Measured properties

SnO2 (Pa-3, powder, 300 K): Cubic lattice constant a of pyrite-type (Pa-3) SnO2 held at 44.5 GPa and room temperature (absolute value) | measured | value 4.8421 A
Cr2CuSe4 (Fd-3m, powder): Mean bond length from the tetrahedral (Cu,In) site to Se in CuCr2Se4 with half of the Cu replaced by In (Cu0.5In0.5Cr2Se4) | measured | value 2.475 A
ZnSe (P63mc): Hexagonal lattice constant c of ZnSe in the wurtzite form, before any change to zinc blende (the value itself, not a difference) | measured | value 6.54 A
AlNi3 (Pm-3m, (111) face): Reduction of the first-to-second-layer distance at the Ni3Al(111) surface of a thick crystal, relative to the bulk spacing (positive = contraction), uncertainty 0.07 A | measured | value 0.07 A
FePSe3 (R-3): Lattice constant a (hexagonal axes) of R-3 FePSe3 under 4.4 GPa of hydrostatic pressure at room temperature (literature value at ambient pressure: 6.265 A) | measured | value 6.0971 A
Hf(MnSn)6 (P6/mmm, powder, 2 K): Lattice constant c of the chemical cell (the value itself, not a change) at 2 K in the magnetically ordered state, a nearly antiferromagnetic helix with Mn planes stacked close to + + - - along c | measured | value 8.937 A
NiSbS (P213, powder, 295 K): Ni–Se bond length when Se replaces all of the S in NiSbS (isostructural end member NiSbSe, not a dilute dopant), at room temperature | measured | value 2.469 A
ZrSiO4 (I41/amd): Lu-O bond length around Lu3+ on the eight-coordinated Zr site of synthetic zircon (about 1.4 to 2.5 mol% rare earth), by EXAFS: a single distance, longer than the two Zr-O bonds of pure ZrSiO4 (2.130 and 2.275 A) | measured | value 2.33 A
NaMnF4 (P21/c, powder, 4 K): Lattice constant a (layer-stacking axis, P21/c) in the antiferromagnetic state at 4 K; unchanged from 5.755(2) Å in the paramagnetic state at 70 K | measured | value 5.755 A
GeO2 (P3221, film): Out-of-plane (11-20) lattice spacing of a (11-20)-oriented quartz-type GeO2 film under partly relaxed in-plane compression from an X-cut quartz substrate, up from 2.491 A in the unstrained bulk | measured | value 2.506 A
CoPt (P4/mmm, powder): Lattice constant a (two-atom P4/mmm cell) of L1_0 CoPt in its ferromagnetic state, moments along c; an absolute value, not a difference between magnetic states | measured | value 2.677 A
GaN (P63mc, film): Length of the Sc-N bond along c in wurtzite ScxGa1-xN at x = 0.012, longer than the 1.960 A of the same Ga-N bond in pure GaN | measured | value 2.075 A